Measured properties

composition	value (experimental) [cm-1 per unit Al fraction x]
GaAs (F-43m): Linear coefficient (initial slope) of the GaAs-like longitudinal optical (LO) phonon frequency of AlxGa1-xAs in Al fraction x, in the fit to experiment 292.37 - 52.83x + 14.44x^2 cm-1; negative means the mode softens as Al is added	-52.83
GaAs (F-43m): Linear coefficient (initial slope) of the GaAs-like transverse optical (TO) phonon frequency of AlxGa1-xAs in Al fraction x, in the fit to experiment 268.50 - 5.16x - 9.36x^2 cm-1; negative means the mode softens as Al is added	-5.16